Measured properties

PdSe2 (Pbca, 295 K): Approximate factor by which the elastic constant C33 (along the layer-stacking axis) rises from orthorhombic Pbca PdSe2 at ambient pressure to cubic pyrite PdSe2 at 6 GPa; it includes the stiffening due to the pressure itself | measured | value 6 times